Reported measurements

compound	linear thermal expansion coefficient (lab-measured) [10⁻⁶/K]
Mg3(PO4)2 (P21/c, powder, farringtonite, Mg3(PO4)2-I, 293 K)	7.97
ZnSb (Pbca, powder, orthorhombic, 300 K)	11.3
SrBPO5 (P3221, in the basal plane, 323 to 573 K)	7.66
ThS (Fm-3m, polycrystal, 295 to 1273 K)	10.1
CaWO4 (I41/a, powder, in the basal plane, 298 to 1273 K)	12.7
Sm (R-3m, polycrystal, 295 K)	12.7
NiO (Fm-3m, 305 K)	12.28
MnAu2 (I4/mmm, polycrystal, 295 to 403 K)	25